The band-gap energy is 1.3 eV for Cu(NCS)2, 0.92 eV for Cu4SnS4, 2.06 eV for BaScCuS3 and 2.4 eV for Y6Si2.5S14.